Laboratory data

| composition | unit cell, experimental |
|---|---|
| ScMnO3 (P21/c, 293 K) | b = 5.36 Å |
| FeSe2 (Pnnm, 148 K) | a = 4.79 Å, b = 5.78 Å, c = 3.58 Å, 16.5 Å³ per atom |
| BiH10C5S2Br2N (P21/c, 100 K) | 13.9 Å³ per atom |
| Ti2CCl2 (P-3m1, powder) | a = 3.23 Å, c = 8.7 Å |
| BiFe0.9Cu0.1O3 (R3c, nanostructure) | a = 5.58 Å |
| CrAgSe2 (R3m, 300 K) | a = 3.68 Å, c = 21.21 Å, 20.7 Å³ per atom |
| Sr2NiO2.94F (I4/mmm, 5 K) | a = 3.77 Å, c = 13.06 Å |
| Yb8Tl3 (P-1) | 32.4 Å³ per atom |
| Na2FeH4C5(N2O)3 (Pnnm) | c = 15.52 Å |
| C9H10AgNO3 (P21, 296 K) | 9.9 Å³ per atom |
| Na3AgO2 (Ibam) | a = 5.46 Å, b = 10.93 Å, c = 5.93 Å, 14.7 Å³ per atom |
| CsV2S2O (P4/mmm) | a = 3.95 Å, c = 7.48 Å |
| Ca0.9878Gd0.0122F2.0122 (Fm-3m, 295 K) | a = 5.47 Å |
| C7H7ClN2S (P-1, 100 K) | 11.5 Å³ per atom |
| ZnCu3H6Cl2O6 (R-3m, 150 K) | a = 6.83 Å, c = 14.02 Å, 10.5 Å³ per atom |
| Sb0.5Bi0.5SI (Pnma, 300 K) | a = 8.52 Å, b = 4.13 Å, c = 10.23 Å |